LaSb₂ has an energy gap of 0 eV. It is a metal. Consider LiLa₃SnS₇, which has an energy gap of 2.4 eV. LaPd₂As₂ is a metal ($E_g$ = 0 eV). Sr0.93La0.07TiO3 is a wide-gap material whose energy gap is 3.15 eV.